| Material | Eg (eV) |
|---|---|
| CsCdAuS2 | 3.06 |
| Ag1.5Cu1.5PS4 | 2.37 |
| Cs2ZnGe3S8 | 3.32 |
| Tb4GaSbS9 | 2.44 |
| InGaS3 | 2.73 |
| BaTiS3 | 0.3 |
| Cu2CdGeS3.2Se0.8 | 1.88 |
| Pb4SCl6 | 2.5 |
| CdGa2S4 | 3.44 |
| LuMo6S8 | 0 |